ScNbO₄
Bandgap: 4.8 eV

Gd₃Sc₂Ga₃O₁₂
Bandgap: 6.4 eV